Measured properties

formula & method & magnetic order \\
\hline
Ni2SiO4 (Pnma, at 2 K, by neutron diffraction, on a powder) & experiment & antiferromagnetic \\